Mn5Ge3 has a bandgap of 0 eV. It is a metal. BiMnVO5 is a semiconductor. Its bandgap is 1.8 eV.